Table 7. Bandgap of some solids
Material	$E_g$ (eV)
CaAlSiN₃	4.91
Ba₈Al₂IrO₁₄	0.7
LuNiAl	0
Y₃Al₅O₁₂	6.5
CuAl0.5Ga0.5O2	2.84
Al0.2Ga0.8Sb	0.94